Values from experiment

In the laboratory, ScPd2Sn (Fm-3m, by transport measurements) shows a superconducting temperature of 2.25 K.

In the laboratory, WB (Cmcm, by magnetic measurements) shows a superconducting temperature of 2.8 K.

According to lab measurements, U6Ni (I4/mcm) has a superconducting temperature of 0.33 K.

In the laboratory, ErPd2Sn (Fm-3m, by heat capacity, susceptibility and resistivity, on a well-ordered, homogeneous sample) shows a superconducting temperature of 1.17 K.

In the laboratory, YbPd2Sn (Fm-3m, by ac magnetic susceptibility, on a polycrystal) shows a superconducting temperature of 2.4 K.

In the laboratory, Mo3Ir (Pm-3n) shows a superconducting temperature of 9.1 K.

According to lab measurements, BaPt4Ge12 (Im-3, from the heat capacity, on a polycrystal) has a superconducting temperature of 5.35 K.

According to lab measurements, YIr2Si2 (P4/nmm, by heat capacity, on a polycrystal) has a superconducting temperature of 2.52 K.

According to lab measurements, Zr5Pt3 (P63/mcm, by magnetic susceptibility, on a powder) has a superconducting temperature of 6.3 K.

According to lab measurements, In2Au (Fm-3m) has a superconducting temperature of 0.207 K.

According to lab measurements, Ta3Sb (Pm-3n, in a somewhat non-stoichiometric sample, from the heat capacity, on a sintered polycrystal) has a superconducting temperature of 0.67 K.

According to lab measurements, Li2Pd3B (P4332, roughly, by ac susceptibility, on a powder) has a superconducting temperature of 7.1 K.

According to lab measurements, Ba2YCu3O7 (Pmmm, by magnetisation measurements, on detwinned single crystals) has a superconducting temperature of 90 K.

In the laboratory, YB2C2 (P4/mbm, by heat capacity, on a textured polycrystal) shows a superconducting temperature of 1 K.

According to lab measurements, NbSe2 (P63/mmc, by electrical resistivity, on a single crystal) has a superconducting temperature of 7.25 K.

According to lab measurements, CaRbFe4As4 (P4/mmm, roughly, by electrical resistivity, on a single crystal) has a superconducting temperature of 35 K.